The energy gap is 3.38 eV for LiZnPS4, 2.27 eV for Li2HgGeSe4, 4.01 eV for LiNb0.11Ta0.89O3 and 2.2 eV for Li2CdSnSe4.